Gap
- PdSc: 0 eV
- scandium arsenide (ScAs): 0 eV
- scandium monosulphide (ScS): 0 eV
- scandium(III) oxide: 6.0 eV
- praseodymium scandate (PrScO₃): 4.74 eV
- scandium orthophosphate: 7.2 eV